Li2TiTeO6 is a wide-gap material whose bandgap is approximately 3.67 eV.

CdTe's bandgap is about 1.48 eV.

Consider ZnSe0.5Te0.5, which has a bandgap of around 2.3 eV.

AgGaTe2 is known to have a bandgap of around 1.32 eV.